The band gap is 3.5 eV for Na2La2Ti3O10, 2.5 eV for Pb2.2Sn0.8O4, 3.9 eV for Ca2CdTeO6 and 3.61 eV for Sr18Ge9O5S31.